What is the band gap of Cs2SnCl5.6Br0.4? It is approximately 3.87 eV. Gadolinium stannate (Gd2Sn2O7) has a band gap of 4.9 eV. Consider SnS1.74Se0.26, which has a band gap of 1.92 eV. With a band gap of around 0.93 eV, Cu2Sn3S7 is a semiconductor.